The bandgap is 1.12 eV for In8S2.82Te12.18, 0.2 eV for Bi0.3Sb1.7Te3, 1.4 eV for CuTeBr and 1.56 eV for Cd0.908Zn0.092Te.